The band gap of ThC₂ is 0 eV, as it is metallic. C₂H₈CdI₂N₄S₂'s band gap is 3.83 eV. $E_g$(Na₂HC₃N₃O₃) = 5.06 eV. How wide is the band gap in C₄H₁₀N₂O₄? It's around 5.1 eV. For PuC, the band gap is zero. What is the band gap of RbCdCO₃F? It is around 5.35 eV.